The forbidden gap is 4.73 eV for europium orthoniobate, 3.8 eV for lanthanum dititanate (La2Ti2O7), 4.3 eV for calcium pyroniobate (Ca2Nb2O7), 2.06 eV for Bi2Pd(SeO3)4, 2.78 eV for Ba2Sb2O2S3 and 1.5 eV for CaCuO2.